CrB2 is metallic, so its band gap is 0 eV. What is the band gap of CrTe? It has none, as it is a metal. Cr is metallic, so its band gap is 0 eV. Cr7C3 is a metal (E_g = 0 eV). Consider CuSnCrS4, which has a band gap of approximately 0.9 eV. AgCrSe2 is known to have a band gap of 0.5 eV. CrSbSe3 has a 0.7 eV band gap. The band gap in CrO3 amounts to 2.0 eV. CeCrGe3 is a metal (E_g = 0 eV). With a band gap of 2.6 eV, CrVO4 is a semiconductor.